Take the band gap of Si6O3H6 to be approximately 2.6 eV.

The band gap in Sr2Ni0.2Zn0.8TeO6 amounts to 4.05 eV.

Ca3Mn2O7 is a semiconductor. Its band gap is approximately 1.29 eV.

With a band gap of approximately 5.8 eV, barium monoaluminate is an insulator.